In2Te3 is known to have a band gap of around 1.0 eV. With a band gap of approximately 3.25 eV, TeO3 is a wide-gap material.